Table 3. Forbidden gap of some solids
Material	E_g (eV)
Mo3Re	0
Mo0.5Ru0.5	0
molybdenum (Mo)	0
Y2Mo4O15	3.5